| Material | Gap (eV) |
|---|---|
| MgSn(OH)6 | 4.09 |
| Cu6Si6O24H12 | 3.8 |